YbNi2Ge2 is a metallic conductor, and has no band gap.

It takes around 0.28 eV to lift an electron across the band gap of Pb0.91Ge0.09Se.

RbTaGeS5 (Eg = 1.92 eV) is a semiconductor.

Rubidium germanium bromide (RbGeBr3) has a wider band gap (2.74 eV) than Pb2GeS4 (2.29 eV).

Zinc germanium arsenide is a semiconductor with a band gap of 1.15 eV.